Laboratory data

## LiGa (Fd-3m, by direct reaction calorimetry)
Experimental results
formation enthalpy: -69 kJ/mol

## Fe3Si (Fm-3m)
Experimental results
formation enthalpy: -81 kJ/mol

## HfAl1.68Zn1.32 (Pm-3m, 300 K)
Experimental results
formation enthalpy: -184 kJ/mol

## NaIO3 (Pnma, 298.15 K)
Experimental results
formation enthalpy: -481.8 kJ/mol

## Mo2N (I41/amd, at 298 K, by combustion calorimetry)
Experimental results
formation enthalpy: -81.9 kJ/mol

## CoF2 (P42/mnm, powder, 298 K)
Experimental results
formation enthalpy: -674 kJ/mol

## Mg2Cu (Fddd, by calorimetry)
Experimental results
formation enthalpy: -29 kJ/mol

## NaZnF3 (Pnma, powder, 298 K)
Experimental results
formation enthalpy: -1344 kJ/mol

## NbSi2 (P6222, powder, 298 K)
Experimental results
formation enthalpy: -161.1 kJ/mol

## AgF (Fm-3m, at 298 K, from a thermochemical table)
Experimental results
formation enthalpy: -205 kJ/mol

## B2O3 (P3121, 298 K)
Experimental results
formation enthalpy: -1270 kJ/mol

## BaTiO3 (P4mm, 298 K)
Experimental results
formation enthalpy: -1660 kJ/mol

## GaRh (Pm-3m, give or take 0.024, by direct synthesis calorimetry)
Experimental results
formation enthalpy: -146 kJ/mol

## SrCl2 (Fm-3m, 298 K)
Experimental results
formation enthalpy: -828.7 kJ/mol

## ZrO2 (P21/c, 298 K)
Experimental results
formation enthalpy: -1097 kJ/mol

## ThPd3 (P63/mmc, give or take 0.033, by high-temperature direct synthesis calorimetry)
Experimental results
formation enthalpy: -344 kJ/mol

## Y3Fe5O12 (Ia-3d, powder, cubic garnet, 298 K)
Experimental results
formation enthalpy: -4980 kJ/mol

## CeClO (P4/nmm, powder)
Experimental results
formation enthalpy: -1002 kJ/mol

## Sr2Si (Pnma, powder, 298 K)
Experimental results
formation enthalpy: -119.1 kJ/mol

## HfRh (Pm-3m)
Experimental results
formation enthalpy: -191.6 kJ/mol

## USb (Fm-3m, 298.15 K)
Experimental results
formation enthalpy: -138.1 kJ/mol

## YNi5 (P6/mmm, 298 K)
Experimental results
formation enthalpy: -204.6 kJ/mol

## Sb2S3 (Pnma, powder, 298 K)
Experimental results
formation enthalpy: -129.7 kJ/mol

## NaI (Fm-3m)
Experimental results
formation enthalpy: -287.7 kJ/mol